Laboratory data

| compound | electronic permittivity, measured |
|---|---|
| CdAs2 (I4122, in the basal plane, 295 K) | 11.5 |
| GeO2 (P42/mnm, along c) | 4.4 |
| Fe2O3 (R-3c, in the basal plane) | 7 |
| Dy2Ti2O7 (Fd-3m) | 5 |
| CeFe4P12 (Im-3, filled skutterudite, cubic) | 31 |
| YTiO3 (Pnma, along b, 25 K) | 3.8 |
| RbCoF3 (Pm-3m) | 2.18 |
| Fe0.8Cu0.2Cr2S4 (Fd-3m) | 10.6 |